Experimental results

formula, source, value [1e-5 eV cm2/kp]
"Te (P3121): Pressure coefficient of the band gap, dEg/dp, under hydrostatic pressure up to 5000 kp/cm2 (about 0.49 GPa); negative means the gap narrows on compression", measured, -1.3